Values from experiment

| composition | value [1e-2 A per at% Ag], experimental |
|---|---|
| Li (Im-3m, polycrystal): Change in the cubic lattice parameter of bcc Li per at% of Ag in solid solution, for dilute alloys below 0.5 at% Ag (negative means the lattice shrinks as Ag is added) | -1.7 |